## Gd2SiO5 (P21/c)
Measured results
elastic constant C25: 33.3 GPa